It takes 2.59 eV to lift an electron across the energy gap of Ca5Mg4(VO4)6. The valence and conduction bands of Gd4O4Se3 are separated by around 1.46 eV. InGaZn9O12 is a wide-gap material. Its energy gap is around 3.02 eV. Neodymia is a wide-gap material with an energy gap of about 4.6 eV. The accepted value for the energy gap of Rb2Cd(SeO3)2 is 4.75 eV. Zinc tin trioxide has an energy gap of 3.5 eV. LuFe2O4 possesses an energy gap of 0.5 eV. Cu3O4V possesses an energy gap of 1.17 eV. For Cu6Ge6O24H12, the energy gap is 3.76 eV. Another example is yttrium oxide (Y2O3), with an energy gap of 5.6 eV.